Laboratory data

By experiment, one obtains for I (Cmce, along b, 293 K) a linear thermal expansion coefficient of 126 10⁻⁶/K.

Measurements on Yb2O3 (Ia-3, polycrystal, 295 to 2708 K) yield a linear thermal expansion coefficient of 8.5 10⁻⁶/K.

Measurements on NaFeO2 (R-3m, along c, at 300 K, by synchrotron x-ray diffraction, on a powder) yield a linear thermal expansion coefficient of 16.3 10⁻⁶/K.

Measurements on Pu (P21/m, polycrystal, 298 K) yield a linear thermal expansion coefficient of 46.7 10⁻⁶/K.

By experiment, one obtains for InI (Cmcm, along b, 295 K) a linear thermal expansion coefficient of 21 10⁻⁶/K.

By experiment, one obtains for Mg(HO)2 (P-3m1, powder, in the basal plane, 293 to 583 K) a linear thermal expansion coefficient of 14.5 10⁻⁶/K.

By experiment, one obtains for TiB2 (P6/mmm, polycrystal, in the basal plane, 298 to 1023 K) a linear thermal expansion coefficient of 6.63 10⁻⁶/K.

By experiment, one obtains for Al1.996Fe0.004SiO5 (Pnnm, along c, 300 to 1273 K) a linear thermal expansion coefficient of 2.8 10⁻⁶/K.

By experiment, one obtains for UN (Fm-3m, polycrystal, 92.2% dense, 298 K) a linear thermal expansion coefficient of 6.745 10⁻⁶/K.

Measurements on CoSb3 (Im-3, powder, skutterudite, 300 to 800 K) yield a linear thermal expansion coefficient of 9.9 10⁻⁶/K.

Measurements on DyVO4 (I41/amd, powder, along c, 303 to 1173 K) yield a linear thermal expansion coefficient of 10.05 10⁻⁶/K.

Measurements on Fe2N0.721C0.159 (P-31m, in the basal plane, 295 to 573 K) yield a linear thermal expansion coefficient of 16.5 10⁻⁶/K.

Measurements on Cu2PHO5 (Pnnm, along a, 298 to 748 K) yield a linear thermal expansion coefficient of 6.6 10⁻⁶/K.

By experiment, one obtains for NaH3SO5 (Cc, powder, along c, 278 to 304 K) a linear thermal expansion coefficient of 25 10⁻⁶/K.

Measurements on Pd2Si (P-62m, powder, along c, 295 to 1073 K) yield a linear thermal expansion coefficient of 1.6 10⁻⁶/K.

By experiment, one obtains for Zn (P63/mmc, 293 K) a linear thermal expansion coefficient of 29.9 10⁻⁶/K.